Laboratory data

compound	unit cell (experimental)
CuAsSe (Pbcn)	a = 11.75 Å, b = 6.79 Å, c = 19.21 Å, 21.29 Å³ per atom